The accepted value for the gap of AgBr0.75I0.25 is around 2.45 eV.

Consider AgTlS₂, which has a gap of around 1.1 eV.